CeRh3C has a band gap of 0 eV. It is a metal. For RhW, the band gap is zero. Ge3Rh5 is a metal ($E_g$ = 0 eV). What is the band gap of LaRhP? It has none, as it is a metal.